Going from GeAs2 to La3AsS5Br2, the band gap rises from 1.06 eV to 2.83 eV. SrOs4As12 has no band gap: it is a metal. LaNiAsO has no band gap: it is a metal. As0.19P0.81's band gap is about 0.2 eV. What is the band gap of LaFe4As12? It has none, as it is a metal. What is the band gap of CdSiAs2? It is 1.55 eV. AsP (Eg = 0.23 eV) is a narrow-gap material. For SrNi2As2, the band gap is zero. The accepted value for the band gap of Ba2As2S4.8Se0.2 is around 1.92 eV.